[experimental] C6H6O2N2S (P21/c, 293 K): unit cell = 10.78 Å³ per atom
[experimental] C3H10PO5N (P21/c, 293 K): unit cell = 9.46 Å³ per atom
[experimental] Pb0.99Sr0.01SO4 (Pnma): unit cell = a = 8.472 Å, b = 5.397 Å, c = 6.955 Å
[experimental] S (C2/c, 163 K): unit cell = 25.31 Å³ per atom
[experimental] Au (Fm-3m, face-centred cubic): unit cell = a = 4.079 Å
[experimental] Li3AsO4 (Pnma, powder): unit cell = a = 10.76 Å
[experimental] Na3Ag3W2O6F6 (R-3): unit cell = a = 5.742 Å, c = 28.638 Å, 13.63 Å³ per atom
[experimental] Rb2Mn2S3O12 (P213, 294 K): unit cell = a = 10.214 Å, 14.02 Å³ per atom
[experimental] Cu0.96Sb0.04 (Fm-3m): unit cell = a = 3.645 Å
[experimental] VPt3 (Pm-3m): unit cell = a = 3.879 Å, 14.59 Å³ per atom
[experimental] CsMnP (P4/nmm): unit cell = a = 4.28 Å, c = 8.737 Å, 26.67 Å³ per atom
[experimental] Mn6Si7Ni16 (Fm-3m): unit cell = a = 11.154 Å, 11.96 Å³ per atom